- EuCuBi (P63/mmc, hexagonal ZrBeSi-type, in the basal plane, 300 K): resistivity (measured) 123 μΩ cm
- Mn5Ge3 (P63/mcm, 320 K): resistivity (measured) 245 μΩ cm